Laboratory data

## C16H14CoN4O2S2 (P-1, 293 K)
Experimental results
unit cell: 11.77 Å³ per atom